magnesium oxide
Band gap: 7.8 eV

LiTa3(Bi2O7)2
Band gap: 3.5 eV

K2Fe4O7
Band gap: 1.44 eV

AgRhO2
Band gap: 1.7 eV

calcium diphosphate (Ca2P2O7)
Band gap: 8.3 eV

Ag2Ta4O11
Band gap: 3.9 eV

barium stannate
Band gap: 3.1 eV

Ba3Sc2Cu2Se2O5
Band gap: 3.09 eV

Gd4O4Se3
Band gap: 1.46 eV

iron(II) pyroborate
Band gap: 3.6 eV